Be₁₃Eu is a metal ($E_g$ = 0 eV).

Be₂SiO₄ exhibits a band gap of approximately 8.5 eV.

The band gap of Cd0.97Be0.03Te is approximately 1.61 eV.

BeAu is a metal ($E_g$ = 0 eV).

Cd0.95Be0.05Te possesses a band gap of 1.64 eV.

What is the band gap of BeGeN₂? It is about 4.9 eV.